{"formula": "K2SbF5 (P21/c)", "source": "measured", "unit cell": "17.16 Å³ per atom"}
{"formula": "Co6Te5O16 (Pnma)", "source": "measured", "unit cell": "a = 11.032 Å, b = 10.295 Å, c = 12.876 Å, 13.54 Å³ per atom"}
{"formula": "RbGdSe2 (R-3m, 153 K)", "source": "measured", "unit cell": "a = 4.247 Å, c = 23.689 Å, 30.84 Å³ per atom"}
{"formula": "KNb(CuS2)2 (Ama2, 295 K)", "source": "measured", "unit cell": "a = 7.45 Å, b = 18.46 Å"}
{"formula": "CuI (P-3m1, nanostructure, 1 layer, 295 K)", "source": "measured", "unit cell": "a = 4.19 Å"}
{"formula": "Ge0.74V0.21O2 (P42/mnm, 295 K)", "source": "measured", "unit cell": "a = 4.4 Å, c = 2.867 Å"}
{"formula": "ThTe2I2 (C2/m)", "source": "measured", "unit cell": "39.44 Å³ per atom"}
{"formula": "CuC6N10H20 (P-1, 296 K)", "source": "measured", "unit cell": "8.60 Å³ per atom"}
{"formula": "LiNiO2 (R-3m, powder, layered H1, rhombohedral, hexagonal setting)", "source": "measured", "unit cell": "a = 2.875 Å, c = 14.176 Å"}
{"formula": "As5Pb3S10 (P21)", "source": "measured", "unit cell": "22.71 Å³ per atom"}
{"formula": "CaTl2O4 (Cmcm)", "source": "measured", "unit cell": "a = 3.325 Å, b = 11.022 Å, c = 10.479 Å, 13.72 Å³ per atom"}
{"formula": "K2MnSO4F3 (Pbcn)", "source": "measured", "unit cell": "a = 10.77 Å, b = 8.45 Å, c = 7.26 Å, 15.02 Å³ per atom"}
{"formula": "NaAlCdF6 (Pnma)", "source": "measured", "unit cell": "a = 12.506 Å, b = 3.641 Å, c = 9.902 Å, 12.52 Å³ per atom"}
{"formula": "BaPt2Sb2 (C2/m, polycrystal, 295 K)", "source": "measured", "unit cell": "a = 6.702 Å, b = 6.752 Å, c = 10.474 Å"}
{"formula": "LiPtF6 (R-3, 100 K)", "source": "measured", "unit cell": "a = 4.975 Å"}
{"formula": "C24H12B2N4S4 (P-1, 173 K)", "source": "measured", "unit cell": "a = 7.862 Å, b = 8.386 Å, c = 9.745 Å"}
{"formula": "CeSI (Pbca)", "source": "measured", "unit cell": "a = 7.06 Å"}
{"formula": "K2AgF4 (Cmce, 200 K)", "source": "measured", "unit cell": "a = 6.182 Å, b = 12.632 Å, c = 6.436 Å, 17.95 Å³ per atom"}
{"formula": "ZnWO4 (P2/c, 293 K)", "source": "measured", "unit cell": "a = 4.689 Å"}
{"formula": "MnH16C4Br4N2 (P21/c, 173 K)", "source": "measured", "unit cell": "13.43 Å³ per atom"}
{"formula": "Ti0.95V0.05C0.5N0.5 (Fm-3m)", "source": "measured", "unit cell": "a = 4.277 Å"}
{"formula": "Hf5Ni4Al (P42/m, powder, Zr5Ni4Al type, tetragonal)", "source": "measured", "unit cell": "a = 7.131 Å, c = 6.518 Å"}
{"formula": "HfPbO3 (Pbam, 295 K)", "source": "measured", "unit cell": "a = 5.84 Å, b = 11.7 Å, c = 8.19 Å"}
{"formula": "Sn0.784Pd2.684Ag0.532 (Pm-3m)", "source": "measured", "unit cell": "a = 3.979 Å"}